The band gap of La₂Se₃ is 2.3 eV. AgInGeSe₄ is a semiconductor with a band gap of around 1.58 eV. Another example is Cd0.45Mg0.55Se, with a band gap of 2.82 eV. PtBiSe is a metal (E_g = 0 eV).